Ag2GeTe3
Gap: 0.25 eV

CoTeO4
Gap: 2.42 eV

CuTe2Cl
Gap: 1.2 eV

cadmium telluride
Gap: 1.48 eV

Tl2TeI6
Gap: 1.47 eV

rubidium hexachlorotellurate(IV)
Gap: 2.38 eV